Ba3Lu4O9 is an insulator with a band gap of 5.64 eV. Ca12Al14O33 (Eg = 7.0 eV) is an insulator. Na6Si3S8O is known to have a band gap of 3.57 eV. PbTa2V2O11's band gap is approximately 2.24 eV. Another example is HfO2, with a band gap of about 5.8 eV. WO3 and BaSrInO3F have band gaps of 2.7 and 4.08 eV, respectively. Take the band gap of Pb2BO3Br to be approximately 3.33 eV. For KBiO3, Eg = 2.04 eV. The accepted value for the band gap of EuV2BiO8 is 2.64 eV.